How wide is the band gap in Hg3AsS4Br? It's approximately 2.43 eV. The band gap of As4U3 is 0 eV, as it is metallic. The conduction band of zinc diarsenide lies 0.92 eV above its valence band. With a band gap of 0.93 eV, zinc arsenide is a semiconductor. It takes 0.3 eV to lift an electron across the band gap of arsenic (As). What is the band gap of Na0.2K0.8AsSe2? It is 2.07 eV.